The gap is 1.8 eV for CdEr2S4, 1.43 eV for CaFeOS, 2.57 eV for SrTmCuS3 and 2.07 eV for RbSnAsS5.